Bandgap
- CsPbBr2Cl: 2.57 eV
- TlCl: 3.2 eV
- Hg2Cl2: 3.5 eV
- Ca2BN2Cl: 3.99 eV
- Bi4Cl3IO4: 2.24 eV
- Cs2Tl2Cl6: 2.5 eV
- C5H6ClN3O2: 2.87 eV
- CsTl0.84Cl3: 2.5 eV
- CsPbBr2.1Cl0.9: 2.47 eV
- C16H24Cl4CuN2: 2.53 eV